Measured properties

AlTlF4 (P4/mmm) by measurement -> unit cell a = 3.61 Å, c = 6.37 Å, 13.84 Å³ per atom